Laboratory data

- CdTe (F-43m, film, 300 K): Band gap (first heavy-hole to first conduction subband) at 300 K of a (001) superlattice of 38.4 A HgTe wells and 38.7 A Cd-rich barriers, about 12 cation planes each. The barriers are not pure CdTe but Hg(1-x)Cd(x)Te with mean x about 0.56: value (lab-measured) 245 meV
- SiC (P63mc, 6-layer polytype): Depth below the conduction-band edge of the first of three deep acceptor-like oxygen-related levels in O-implanted 6H-SiC; dilute O, structure not identified and possibly a complex rather than isolated O on a C site: value (lab-measured) 480 meV